Another example is Hg4BiSe2Cl5, with a bandgap of approximately 2.53 eV.

Cu2HgGeS4 has a wider bandgap (1.6 eV) than Tl2Hg3Te4 (0.9 eV).

Cs2HgGe3S8 possesses a bandgap of about 3.27 eV.

The conduction band of HgCr2S4 lies 1.4 eV above its valence band.

For HgMg2, the bandgap is zero.